It takes around 1.03 eV to lift an electron across the band gap of Ba3Fe2O5Cu2S2. For RuS1.90, the band gap is 1.25 eV. In6S7 is a semiconductor with a band gap of around 0.64 eV. Take the band gap of Cu2WS4 to be 2.1 eV.